Sm₂Ti₂S₂O₅
Band gap: 2.0 eV

B₄Rh₄Sm
Band gap: 0 eV

SmOCl
Band gap: 4.74 eV

SmSF
Band gap: 2.53 eV